Some typical values of the band gap are 0.98 eV for Mo0.91W0.09Te2, 0 eV for OsMo, 0 eV for Sr2FeMoO6, 8.12 eV for NH4Be2BO3F2, 2.5 eV for NiC2(SN)2, 2.0 eV for LaTaON2, 6.6 eV for BaSi2O2N2, 0 eV for Ta2N, 2.74 eV for C24H26N2O2S2 and 5.06 eV for Na3C3N3O3.